How wide is the forbidden gap in NiNb₂O₆? It's approximately 2.2 eV.

LiNb₃O₈ ($E_g$ = 3.71 eV) is a wide-gap material.

Nb₂AlC is metallic, so its forbidden gap is 0 eV.

The valence and conduction bands of Ba₅Nb₄O₁₅ are separated by 3.8 eV.

NbBr₅ possesses a forbidden gap of around 2.0 eV.

The conduction band of La₃NbO₇ lies around 3.9 eV above its valence band.